Ca₅C₆₀ is metallic, so its band gap is 0 eV.

The band gap is 4.63 eV in calcium thioaluminate, against 0.84 eV in Ca₆SiGeO₂.

The conduction band of CaAs₃ lies about 0.17 eV above its valence band.